What is the band gap of U₂SnRh₂? It has none, as it is a metal.

Rb₂Sn₂S₈ has a 2.16 eV band gap.